Take the bandgap of Ba3In2Ag2Se2O5 to be approximately 1.44 eV.

The bandgap in CuInS1.2Se0.8 amounts to around 1.16 eV.